Band gap
- Ta3Al: 0 eV
- YTaO4: 5.1 eV
- CaTa4O11: 4.4 eV
- TaIrSn: 2.4 eV